For Cr2B5, the forbidden gap is zero. The forbidden gap of MgAlB4 is 0 eV, as it is metallic. For boron monophosphide, E_g = 2.0 eV. B12Y is metallic, so its forbidden gap is 0 eV. B4LuRu4 is a metallic conductor, and has no forbidden gap. For Zn2BHO4, E_g = 5.33 eV. The forbidden gap of BTa2 is 0 eV, as it is metallic. Tantalum diboride (TaB2) is a metal, with no forbidden gap. Tricobalt boride (Co3B) has no forbidden gap: it is a metal. Bi2ZnOB2O6 exhibits a forbidden gap of around 3.03 eV.